Band gap
- SnS0.83Se1.17: 1.53 eV
- NbS3 (P21/m): 0.38 eV